Bandgap
- Pb0.94Ge0.06Se: 0.28 eV
- K4GeSe4: 2.46 eV